The band gap in MgDy2S4 amounts to 2.38 eV.

Another example is CuGa3S5, with a band gap of around 2.4 eV.

Lithium hexathiohypodiphosphate possesses a band gap of 3.74 eV.

How wide is the band gap in palladium monosulfide? It's 1.6 eV.